| formula | bulk modulus [GPa], experimental |
|---|---|
| Gd2Sn2O7 (Fd-3m, polycrystal) | 193 |
| Fe3O4 (Fd-3m, powder, spinel, 300 K) | 198 |
| CdCO3 (R-3c, powder, calcite structure, 300 K) | 97 |
| NiCr2O4 (I41/amd, powder, 300 K) | 183 |
| Y2O3 (C2/m, powder) | 155 |
| CaC6 (R-3m, rhombohedral, 300 K) | 119 |
| Ba2NiTeO6 (R-3m, 12-layer polytype, powder) | 102 |
| Fe0.943O (Fm-3m) | 153 |